Barium metatantalate is a wide-gap material whose band gap is 4.1 eV. TaV2 is a metallic conductor, and has no band gap. Ta3Pt is a metallic conductor, and has no band gap. The band gap is 4.4 eV in SrTa2O6 (orthorhombic), against 3.88 eV in rubidium lanthanum tantalate (RbLaTa2O7). TaBe12 is a metallic conductor, and has no band gap.